zirconium monoarsenide (ZrAs)
Energy gap: 0 eV

Zr2Co
Energy gap: 0 eV

zirconium (Zr)
Energy gap: 0 eV

zirconium(II) iodide
Energy gap: 0.1 eV